The band gap is 1.22 eV for Sn₂SbSe₂I₃, 2.53 eV for Na₄MgGe₂Se₆, 1.26 eV for Eu₄O₄Se₃, 2.06 eV for Cu₃PS₃Se, 2.17 eV for Na₄SnSe₄ and 0.08 eV for titanium diselenide (TiSe₂).